Table 4. Bandgap of some solids
Material	E_g (eV)
Sr₃Sc₂Cu₂Se₂O₅	2.9
Ca₃Fe₂Cl₂O₅	2.08
La₃SnGa₅O₁₄	4.6
V₂Zn₃O₈	2.96